Consider Mg3Sb1.1Bi0.9, which has a band gap of around 0.24 eV.

The accepted value for the band gap of trimagnesium diantimonide is 0.82 eV.